Reported measurements

## CeRhGe3 (I4mm, on a polycrystal)
Experimental results
effective paramagnetic moment: 2.53 μB

## EuCuBi (P63/mmc, along c, fitted from 50 to 300 K, from a Curie–Weiss fit, on a single crystal)
Experimental results
effective paramagnetic moment: 7.77 μB

## YbBiPt (F-43m, fitted from 10 to 300 K, from a Curie–Weiss fit, on a single crystal)
Experimental results
effective paramagnetic moment: 4.29 μB

## EuS (Fm-3m, on a single crystal)
Experimental results
effective paramagnetic moment: 7.9 μB

## Ce3Ge6Pd20 (Fm-3m, fitted above about 50 K, from the magnetic susceptibility, on a polycrystal)
Experimental results
effective paramagnetic moment: 2.45 μB

## Ce5CuPb3 (P63/mcm, fitted from 150 to 400 K, from a Curie–Weiss fit to susceptibility, on a polycrystal)
Experimental results
effective paramagnetic moment: 2.69 μB

## Ce3Pd20Si6 (Fm-3m, at high temperatures, from a Curie–Weiss fit, on a polycrystal)
Experimental results
effective paramagnetic moment: 2.35 μB

## YbB2 (P6/mmm, from the high-temperature magnetic susceptibility, on a polycrystal)
Experimental results
effective paramagnetic moment: 4.5 μB

## EuGePt (P213, from the magnetic susceptibility)
Experimental results
effective paramagnetic moment: 7.8 μB

## Ce2RhIn8 (P4/mmm, in the basal plane, with the field along a, fitted above 50 K, by magnetic susceptibility, on a single crystal)
Experimental results
effective paramagnetic moment: 2.5 μB

## EuZn2Sb2 (P-3m1, in the basal plane, up to 400 K, from the magnetic susceptibility, on a single crystal)
Experimental results
effective paramagnetic moment: 7.88 μB

## CuDyGe (P63mc)
Experimental results
effective paramagnetic moment: 10.8 μB

## YbRh2Si2 (I4/mmm, in the basal plane, fitted from 200 to 300 K, from the magnetic susceptibility, on a single crystal)
Experimental results
effective paramagnetic moment: 4.5 μB

## EuGa4 (I4/mmm, along c, by magnetic susceptibility, on a single crystal)
Experimental results
effective paramagnetic moment: 7.93 μB

## EuPd2P2 (I4/mmm, from the magnetic susceptibility, on a single crystal)
Experimental results
effective paramagnetic moment: 7.6 μB

## Ce3TiSb5 (P63/mcm, fitted above about 175 K, by a Curie–Weiss fit to susceptibility, on a single crystal)
Experimental results
effective paramagnetic moment: 2.59 μB

## CeIr3Si2 (Imma, along b, fitted above 100 K, from the magnetic susceptibility, on a single crystal)
Experimental results
effective paramagnetic moment: 2.6 μB

## EuCuBi (P63/mmc, in the basal plane, fitted from 50 to 300 K, from a Curie–Weiss fit, on a single crystal)
Experimental results
effective paramagnetic moment: 7.71 μB

## Gd2CoGa8 (P4/mmm, in the basal plane, with the field along a, from the magnetic susceptibility, on a single crystal)
Experimental results
effective paramagnetic moment: 7.94 μB

## PrRh2Si2 (I4/mmm, in the basal plane, fitted from 100 to 300 K, from the magnetic susceptibility, on a single crystal)
Experimental results
effective paramagnetic moment: 3.48 μB

## BaCe2ZnS5 (I4/mcm, fitted from 120 to 300 K, from a Curie–Weiss fit)
Experimental results
effective paramagnetic moment: 2.52 μB

## YbNi2 (Fd-3m, fitted from 150 to 300 K, from a Curie–Weiss fit, on a polycrystal)
Experimental results
effective paramagnetic moment: 4.65 μB

## NdRh3B (Pm-3m, from a Curie–Weiss fit, on a polycrystal)
Experimental results
effective paramagnetic moment: 3.62 μB

## EuCd2Sb2 (P-3m1, along c, fitted from 40 to 300 K, from the magnetic susceptibility, on a single crystal)
Experimental results
effective paramagnetic moment: 8.04 μB

## Ce2RuZn4 (P4/nmm, for the magnetic one of two Ce sites, fitted above 50 K, from the magnetic susceptibility, on a polycrystal)
Experimental results
effective paramagnetic moment: 2.57 μB

## TbGeRh (Pnma, from a Curie–Weiss fit, on a polycrystal)
Experimental results
effective paramagnetic moment: 10 μB

## Co2Si2Yb (I4/mmm, in the basal plane, fitted from 200 to 300 K, from a Curie–Weiss fit, on a single crystal)
Experimental results
effective paramagnetic moment: 4.6 μB

## NpPd3 (P63/mmc, fitted above 50 K, from the magnetic susceptibility, on a polycrystal)
Experimental results
effective paramagnetic moment: 2.83 μB

## Ho2Pd2Pb (P4/mbm, fitted above 10 K, from a Curie–Weiss fit, on a polycrystal)
Experimental results
effective paramagnetic moment: 10.62 μB

## USbTe (P4/nmm, in the basal plane, from a Curie–Weiss fit, on a single crystal)
Experimental results
effective paramagnetic moment: 3.42 μB

## EuGe3Pd (I4mm, up to 300 K, by a Curie–Weiss fit to susceptibility, on a polycrystal)
Experimental results
effective paramagnetic moment: 7.82 μB

## BaNd2ZnS5 (I4/mcm, a mean over directions, from a Curie–Weiss fit, on a single crystal)
Experimental results
effective paramagnetic moment: 3.3 μB